Band-gap energy
- LaRhSi: 0 eV
- LaBr3: 5.3 eV
- Na2La2Ti3O10: 3.5 eV
- La2Sb: 0 eV
- LaRhO3: 1.6 eV
- La3AsS5Br2: 2.83 eV